Zr2Al
Bandgap: 0 eV

Zr4Pd2O
Bandgap: 0 eV

KZrCuSe3
Bandgap: 0.9 eV

Zr0.2Ti0.8S3
Bandgap: 1.19 eV

BaZrS3
Bandgap: 1.81 eV

GeIrZr
Bandgap: 0 eV